Niobium stannide is metallic, so its band gap is 0 eV.

Nb0.6Ir0.4 is a metal (E_g = 0 eV).

The valence and conduction bands of bismuth titanium niobate (Bi₃TiNbO₉) are separated by 3.1 eV.

For Nb₃Be, the band gap is zero.

Nb₄AlC₃ is metallic, so its band gap is 0 eV.

It takes around 4.8 eV to lift an electron across the band gap of scandium orthoniobate.

Triniobium octabromide is a narrow-gap material. Its band gap is 0.37 eV.

CuNbO₃ (monoclinic) is known to have a band gap of 2.0 eV.

NbS₃ (P21/m) has a 0.38 eV band gap.

Niobium germanium carbide has a band gap of 0 eV. It is a metal.